Pb0.94Sn0.06Se0.94Te0.06's energy gap is 0.16 eV. Antimony selenoiodide has an energy gap of 1.7 eV. Na2ZnGe2Se6 exhibits an energy gap of around 2.36 eV. AgAlGeSe4 is a semiconductor whose energy gap is approximately 2.02 eV. The energy gap is 2.3 eV in Al0.9In1.1Se3, against 2.1 eV in arsenic triselenide.